What is the bandgap of Ir3Th7? It has none, as it is a metal.

Ir3Y is a metal, with no bandgap.

For EuIr2Si2, the bandgap is zero.

What is the bandgap of IrOs3? It has none, as it is a metal.

The bandgap of IrMn3 is 0 eV, as it is metallic.

With a bandgap of around 0.34 eV, calcium iridate is a narrow-gap material.